Energy gap
- Sr2CdGe2OS6: 3.13 eV
- NiS: 0.15 eV
- BaCu2S2: 2.3 eV
- Cu2S (chalcocite): 1.2 eV
- CrPS4 (C2): 2.0 eV
- BiS2: 1.1 eV